YSi₃Ni has no band gap: it is a metal.

Na₂In₂SiS₆ possesses a band gap of 3.27 eV.